NbAs has no band gap: it is a metal. The accepted value for the band gap of As0.7P0.3 is 0.28 eV. Ar exhibits a band gap of around 14.2 eV. Am has a band gap of 0 eV. It is a metal. BeAl2O4 is known to have a band gap of about 9.0 eV. TaAl3 has no band gap: it is a metal. NiAl2O4 has a band gap of about 3.34 eV. The conduction band of ZnAl2S4 lies 3.42 eV above its valence band. Al10V is a metallic conductor, and has no band gap. Sr3AlSb3's band gap is approximately 0.7 eV.